| Material | Forbidden gap (eV) |
|---|---|
| Cu2ZnGeS4 (orthorhombic) | 2.1 |
| C16H24Cl4CuN2 | 2.53 |
| CuBi2O4 | 1.75 |
| Sr2GaO3CuSe | 1.86 |
| Cu0.68Ag0.3InTe2 | 0.9 |
| Cu5Zn8 | 0 |
| CuScO2 | 3.5 |
| CeCu2Si2 | 0 |
| Cs3Cu2I5 | 3.8 |
| CuN3 | 4.17 |